SrNiSn3 is metallic, so its energy gap is 0 eV.

Samarium ferrite is a semiconductor. Its energy gap is 2.06 eV.

The energy gap of SmZnAsO (1.9 eV) is narrower than that of KSmGeSe4 (2.2 eV).

With an energy gap of approximately 4.95 eV, samarium niobate (SmNbO4) is a wide-gap material.

CuSm3GeS7 is known to have an energy gap of 2.29 eV.

Sm4Se3O4 possesses an energy gap of 1.9 eV.

The conduction band of samarium oxide lies 5.0 eV above its valence band.

Samarium(III) telluride is a semiconductor with an energy gap of approximately 0.7 eV.

The valence and conduction bands of Sm4GaSbS9 are separated by 2.23 eV.